What is the band gap of Au? It has none, as it is a metal. RbPAuSe3 is characterized by a band gap of 1.95 eV. AgTe4Au is metallic, so its band gap is 0 eV. With a band gap of 1.63 eV, Tl2Au4S3 is a semiconductor. For CaAu5, the band gap is zero. AuZn3 has no band gap: it is a metal. UAu2Si2 is a metal ($E_g$ = 0 eV). Cs2Au2Br6's band gap is 1.6 eV. Ta3Au has a band gap of 0 eV. It is a metal. AuGa2 is a metal ($E_g$ = 0 eV).